Laboratory data

| composition | unit cell, measured |
|---|---|
| Ba3(PO4)2 (R-3m) | c = 21 Å |
| Cs2SrN12 (Cmcm) | a = 12.642 Å, b = 14.545 Å, c = 11.833 Å, 18.13 Å³ per atom |
| EuO (Fm-3m, 10 K) | a = 5.127 Å |
| Fe2.63Al0.23O4 (Fd-3m) | a = 8.365 Å |